| Material | $E_g$ (eV) |
|---|---|
| ScNiSb | 0.38 |
| Bi(SbTe₂)₃ | 0.17 |